| Compound | Eg (eV) |
|---|---|
| Cd0.9Be0.1Te | 1.72 |
| CdTiO₃ | 2.8 |
| Hg0.316Cd0.684Se | 1.03 |
| Cd0.9766Zn0.0234Te | 1.51 |
| Cu₂CdSnS₄ | 1.38 |
| Tl₄CdI₆ | 2.8 |